Measured properties

Sc0.825Nb0.175Fe2 (P63/mmc, 4 K) was studied experimentally, and its saturation moment per atom equals 0.8567 μB. As measured, Fe0.5Cr0.5 (Im-3m) is found to have a saturation moment per atom of 0.93 μB. Mn2RhSn (I-4m2, inverse tetragonal Heusler, 1.8 K) was studied experimentally, and its saturation moment per atom equals 0.4925 μB. As measured, Co0.7Mn0.3Fe2O4 (Fd-3m, 5 K) is found to have a saturation moment per atom of 0.4231 μB. Co1.5Mn0.5FeGe (Fm-3m, 5 K) was studied experimentally, and its saturation moment per atom equals 1.275 μB. Co19.77Mn3.23B6 (Fm-3m, 6 K) was studied experimentally, and its saturation moment per atom equals 0.6276 μB. As measured, MnCoGe (Pnma, polycrystal, 5 K) is found to have a saturation moment per atom of 1.387 μB. EuGa2Al2 (I4/mmm, tetragonal ordered BaAl4-type, Al on 4d and Ga on 4e, 1.8 K) was studied experimentally, and its saturation moment per atom equals 1.4 μB. GdNi3 (R-3m) was studied experimentally, and its saturation moment per atom equals 1.637 μB. La0.7Pb0.3MnO3 (R-3c) was studied experimentally, and its saturation moment per atom equals 0.638 μB. SrRuO3 (Pnma, film, orthorhombic perovskite, 5 K) was studied experimentally, and its saturation moment per atom equals 0.3 μB. AlFe2Mn (Fm-3m) was studied experimentally, and its saturation moment per atom equals 0.33 μB. As measured, CeAl (Cmcm, 2 K) is found to have a saturation moment per atom of 0.8 μB. MnPtSi (Pnma, orthorhombic TiNiSi-type, 2 K) was studied experimentally, and its saturation moment per atom equals 1 μB. As measured, EuC2 (I4/mmm) is found to have a saturation moment per atom of 2.333 μB. Zn0.85Mn2.15O4 (I41/amd, nanostructure, 10 K) was studied experimentally, and its saturation moment per atom equals 0.03751 μB. Mn3GaC (Pm-3m, powder, 4.2 K) was studied experimentally, and its saturation moment per atom equals 0.6622 μB. As measured, Fe2CoGe (F-43m, polycrystal, 5 K) is found to have a saturation moment per atom of 1.25 μB. As measured, Th2Fe17C0.6 (R-3m, 5 K) is found to have a saturation moment per atom of 1.622 μB. As measured, EuZn2Sb2 (P-3m1, trigonal, 1.72 K) is found to have a saturation moment per atom of 1.318 μB. Mn2InGaNi4 (Fm-3m, 6 K) was studied experimentally, and its saturation moment per atom equals 1.034 μB. As measured, Co1.73Fe1.27O4 (Fd-3m, 5 K) is found to have a saturation moment per atom of 0.2381 μB. As measured, HoFe9Mo3 (I4/mmm, 5 K) is found to have a saturation moment per atom of 0.1538 μB. BiMnO3 (C2/c, monoclinic distorted perovskite) was studied experimentally, and its saturation moment per atom equals 0.784 μB. As measured, Mn0.07Fe2.93O4 (Fd-3m, nanostructure, 5 K) is found to have a saturation moment per atom of 0.5921 μB. As measured, Co (P63/mmc) is found to have a saturation moment per atom of 1.72 μB. UCu0.9Sb2 (P4/nmm, 1.9 K) was studied experimentally, and its saturation moment per atom equals 0.4282 μB. As measured, MnGe0.6 (P63/mcm, 2 K) is found to have a saturation moment per atom of 1.762 μB. As measured, Cs2CuCl4 (I4/mmm, tetragonal layered, in the basal plane, 2 K) is found to have a saturation moment per atom of 0.1557 μB. As measured, DyCo4Al (P6/mmm, 4 K) is found to have a saturation moment per atom of 0.8167 μB.